Band gap
- YCoC: 0 eV
- Co2MnGa: 0 eV